Cr₂GeC is metallic, so its bandgap is 0 eV. The bandgap of KC₃ is 0 eV, as it is metallic. CuNi(CN)₄ has a bandgap of 2.7 eV. The accepted value for the bandgap of PbCO₃ is 4.4 eV. Nb₆C₅ has no bandgap: it is a metal. YRu₂B₂C is a metallic conductor, and has no bandgap.